Take the band gap of GaV4Se8 to be 0.17 eV. With a band gap of approximately 0.2 eV, V5O9 is a narrow-gap material. LiMgVO4 ($E_g$ = 3.43 eV) is a wide-gap material. $E_g$(VS4) = 1.0 eV. V5Ge3 is a metal ($E_g$ = 0 eV). With a band gap of 0.6 eV, V2O3 is a semiconductor.